PuP has a bandgap of 0 eV. It is a metal.

PuAl2 is a metal (Eg = 0 eV).

PuPt2 has a bandgap of 0 eV. It is a metal.

Pu2C3 has no bandgap: it is a metal.